CaBi₃ has no energy gap: it is a metal.

Consider CuBi₂O₄, which has an energy gap of approximately 1.75 eV.

What is the energy gap of Bi₂InNbO₇? It is 2.7 eV.

How wide is the energy gap in Ge(BiTe₂)₂? It's around 0.2 eV.

Consider Pb₇Bi₄Se₁₃, which has an energy gap of 0.29 eV.

Bi₄O₅I₂'s energy gap is 2.18 eV.